How wide is the band gap in iridium diphosphide? It's approximately 1.1 eV.

What is the band gap of Ge₇Ir₃? It has none, as it is a metal.

For Ir₂Y, the band gap is zero.

What is the band gap of GeIrTi? It has none, as it is a metal.